Values from experiment

Measurements on Al0.56Zn0.44 (Fm-3m, 295 K) yield a unit cell of a = 4.009 Å.
Measurements on CuBi0.95Pb0.05TeO (P4/nmm) yield a unit cell of a = 4.041 Å, c = 9.582 Å.
Measurements on MnSn2 (I4/mcm) yield a unit cell of a = 6.646 Å, c = 5.425 Å, 19.97 Å³ per atom.
Measurements on NdNiO2 (P4/mmm, powder, infinite-layer tetragonal, 300 K) yield a unit cell of a = 3.928 Å, c = 3.279 Å.
Measurements on Mg3ReH7 (P63/mmc, powder) yield a unit cell of a = 4.862 Å, c = 10.594 Å.
By experiment, one obtains for HfGe (Pnma, polycrystal) a unit cell of b = 3.905 Å.
Measurements on LiIn2AgSe4 (I-42d) yield a unit cell of a = 6.029 Å, c = 11.655 Å.
Measurements on CeNi3 (P63/mmc) yield a unit cell of a = 4.961 Å, c = 16.522 Å, 14.67 Å³ per atom.
Measurements on C6H34B6CrP2 (Pbca, 198 K) yield a unit cell of a = 16.404 Å, b = 13.744 Å, c = 16.728 Å.
Measurements on Tb(NiB)2 (C2/c) yield a unit cell of a = 8.389 Å, b = 5.245 Å, c = 6.89 Å.
Measurements on DyAsRuO (Pmmn, 12 K) yield a unit cell of a = 4.008 Å, b = 4.02 Å, c = 8.005 Å, 16.12 Å³ per atom.
By experiment, one obtains for Eu2Ta2O7 (Cmcm) a unit cell of a = 3.954 Å, b = 27.142 Å, c = 5.692 Å, 13.88 Å³ per atom.
By experiment, one obtains for H11C6Cl3O2 (P212121, 173 K) a unit cell of a = 5.979 Å, b = 9.955 Å, c = 15.743 Å, 10.65 Å³ per atom.
Measurements on Ti0.862Nb0.238Al0.900 (P4/mmm) yield a unit cell of c = 4.067 Å.
By experiment, one obtains for SrScCuS3 (Cmcm, KZrCuS3 type, orthorhombic, Cmcm setting) a unit cell of a = 3.832 Å, b = 12.85 Å, c = 9.715 Å.
Measurements on Ho2Ni1.78In (P4/mbm, 12.2 K) yield a unit cell of a = 7.333 Å, c = 3.608 Å.